Li₂ZrTeO₆ possesses a forbidden gap of 4.06 eV.

Li₂Cd₃(SeO₃)₄ has a 4.88 eV forbidden gap.

Take the forbidden gap of Li₂Co(WO₄)₂ to be around 2.96 eV.

Li is a metallic conductor, and has no forbidden gap.

E_g(Li₂GeO₃) = 6.0 eV.

The forbidden gap of Li₂EuGeS₄ is 2.54 eV.